Some typical values of the band-gap energy are 0.28 eV for As0.7P0.3, 2.06 eV for Cs2SnP2Se6, 2.09 eV for Ag7PbP3S12, 3.3 eV for boron subphosphide (B6P), 3.6 eV for SrTi(PO4)2 and 0 eV for Pd3P.